formula, source, unit cell
"U0.91Th0.09O2 (Fm-3m, fluorite)", experimental, a = 5.48 Å